It takes 1.0 eV to lift an electron across the energy gap of BaGe2. BaRh2P2 has no energy gap: it is a metal. Eg(Ba3Ge2O4Te3) = 2.08 eV. Ba2TeO is characterized by an energy gap of around 2.93 eV. Eg(BaZn2As2) = 0.23 eV. The accepted value for the energy gap of Ba3In2Ag2Se2O5 is around 1.44 eV.